For Ta₅Si₃, the energy gap is zero. Ba0.35Sr0.65Si2 has a 1.15 eV energy gap. Li₂ZnSiS₄ is a wide-gap material. Its energy gap is 3.9 eV. CaMgSi has a 0.26 eV energy gap. NiSi has no energy gap: it is a metal. SiZr₃ is a metal, with no energy gap.